| Crystal | Band gap (eV) |
|---|---|
| CeTmS₃ | 1.3 |
| CeNiGe₂ | 0 |
| CeCoGe₂ | 0 |
| KCeSe₄ | 1.59 |
| CeInPt₄ | 0 |
| CeMg₂Cu₉ | 0 |